Table 9. Bandgap of some solids
Material	Eg (eV)
K2TeBr6	2.17
CsZnDyTe3	2.12
KAl0.33Te1.67O6	2.05
Ag2Te	0.06